The valence and conduction bands of Pb5Sb4S11 are separated by about 1.32 eV.

PbCO3 is a wide-gap material whose band gap is 4.4 eV.

PbMo6Se8 is a metallic conductor, and has no band gap.

What is the band gap of Pb3Y? It has none, as it is a metal.

Pb0.94Sn0.06Se0.94Te0.06 is a narrow-gap material. Its band gap is around 0.16 eV.

RbPb2Cl2Br3 has a 3.62 eV band gap.